| Compound | Band-gap energy (eV) |
|---|---|
| cerium(IV) oxide (CeO2) | 3.2 |
| AgRhO2 | 1.7 |
| neodymium tin oxide (Nd2Sn2O7) | 3.5 |
| La3NbO7 | 3.9 |